The bandgap of Ag3Sb is 0 eV, as it is metallic. BaMn2Sb2 is a narrow-gap material whose bandgap is around 0.41 eV. Sr(ZnSb)2 and Sb2PbO6 have bandgaps of 0.27 and 3.54 eV, respectively. The bandgap of Yb(MnSb)2 is around 0.4 eV. CaFe4Sb12 has a bandgap of 0 eV. It is a metal.